Take the bandgap of LuFe₂O₄ to be about 0.5 eV.

Na₃Sn₂ClF₆ has a bandgap of 3.88 eV.

Sr₂TiO₃F₂ is known to have a bandgap of 3.36 eV.

LaS0.813Se0.187F is a semiconductor with a bandgap of about 2.53 eV.